Q: What empty 4f level has been measured for Gd (P63/mmc, above the Fermi level, by bremsstrahlung isochromat spectroscopy)?
A: 4.2 eV.